Cs3BAs2's band gap is 1.8 eV. Going from In0.91Ga0.09As to GaAs, the band gap rises from 0.47 eV to 1.42 eV. GaP0.5As0.5 possesses a band gap of approximately 2.03 eV.